Experimental results

Ni50Ti35Hf15 (P21/m) by measurement -> unit cell a = 3.02 Å, b = 4.1 Å, c = 4.83 Å
PbI2 (P-3m1) by measurement -> unit cell a = 4.55 Å, c = 6.98 Å, 41.8 Å³ per atom